For Li4P2S6, Eg = 3.74 eV.

How wide is the forbidden gap in Y2O2S? It's 4.7 eV.

The valence and conduction bands of SnS2 are separated by about 2.2 eV.

Fe2GeS4 has a forbidden gap of 1.36 eV.